Ga₄SnSe₇
Band-gap energy: 2.55 eV

Cs₂Ga₂Se₅
Band-gap energy: 2.08 eV